When Ti0.04V0.96C (Fm-3m, load 0.006 N) is measured, the nanoindentation hardness is 29.3 GPa.
When CoNi (Fm-3m) is measured, the nanoindentation hardness is 1.31 GPa.